RbZnAgS2 is characterized by a band gap of about 2.05 eV.

RbPb2Cl5 has a band gap of around 4.83 eV.

How wide is the band gap in rubidium lanthanum tantalate (RbLaTa2O7)? It's about 3.88 eV.

Bi2Rb has no band gap: it is a metal.

RbAu(IO3)4 has a 2.5 eV band gap.

RbTaN2 exhibits a band gap of about 2.5 eV.